ThPt2B2C is a metallic conductor, and has no band gap.

UPt4Ir has no band gap: it is a metal.

The valence and conduction bands of Rb2PtI6 are separated by 1.33 eV.

For LaPt3P, the band gap is zero.